The bandgap of CeSi is 0 eV, as it is metallic.

CeRh3 has no bandgap: it is a metal.

CeSbSe2O is a semiconductor whose bandgap is approximately 0.6 eV.

Ce4Si3S12 is known to have a bandgap of around 2.38 eV.

Ce4Sb3 is a metal, with no bandgap.

With a bandgap of approximately 1.59 eV, KCeSe4 is a semiconductor.